Reported measurements

| composition | value [nm], lab-measured |
|---|---|
| NiO (R-3m, film): Lattice parameter of the cubic rock-salt cell (not hexagonal axes) of undoped NiO, the reference for a series of films with 0.5 to 2 at.% Al | 0.417 |